Experimental results

Researchers measured Ca2SiO4 (Pnma) and found that its unit cell is a = 11.371 Å, b = 6.782 Å, c = 5.091 Å, 14.02 Å³ per atom.

When Ni50Ti20Hf30 (Cmcm, 295 K) is measured, the unit cell is a = 3.105 Å, b = 9.598 Å, c = 4.08 Å.

When Cd0.92Ni0.08S (P63mc, nanostructure) is measured, the unit cell is a = 4.113 Å, c = 6.701 Å.

When Nd3.90CoMg1.10 (F-43m) is measured, the unit cell is a = 13.902 Å.

Researchers measured Co0.23Pt0.77 (Fm-3m) and found that its unit cell is a = 3.84 Å.

When C5H6ClN3O2 (P21, 293 K) is measured, the unit cell is a = 6.496 Å, b = 9.04 Å, c = 7.263 Å.

When Na3CuP2H6NO13 (P21/m, 150 K) is measured, the unit cell is 10.88 Å³ per atom.

Researchers measured Mo0.9W1.1Te4 (Pmn21) and found that its unit cell is a = 3.483 Å, b = 6.304 Å, c = 13.915 Å.

When Cd0.9Mn0.1Te (F-43m, doped, zinc blende) is measured, the unit cell is a = 6.468 Å.

When Cu2Mo3H8C6N6O10 (P-1, 293 K) is measured, the unit cell is 11.45 Å³ per atom.

Researchers measured CaCO3 (Pnma, aragonite, Pmcn setting, 300 K) and found that its unit cell is a = 4.96 Å, b = 7.964 Å, c = 5.742 Å.

Researchers measured Y0.5Eu0.5Pd3S4 (Pm-3n, cubic NaPt3O4 type, 300 K) and found that its unit cell is a = 6.665 Å.